Take the energy gap of Pb3.0SBr1.2I2.8 to be around 2.26 eV.

Hf2Se3S is characterized by an energy gap of 1.35 eV.

Consider nickel disulfide, which has an energy gap of about 0.27 eV.

Take the energy gap of Li2SrGeS4 to be 3.75 eV.